Tl4PbTe3 has a band gap of about 0.19 eV. For CsPbBr2.4Cl0.6, the band gap is approximately 2.41 eV.